ScV0.1P0.9O4's bandgap is around 4.24 eV. Ag6PS5Cl has a 2.01 eV bandgap.